Table 5. Bandgap of some solids
Material	E_g (eV)
Sr4Sc2O6Ni2P2	0
InNi3	0
Li0.062Ni0.938O	3.89
nickel (Ni)	0
nickel nitride	0
Ni(HO)2	3.5
Li2NiSn3S8	1.35
NiMn	0
nickel(II) niobate (NiNb2O6)	2.2
La2MnNiO6	1.4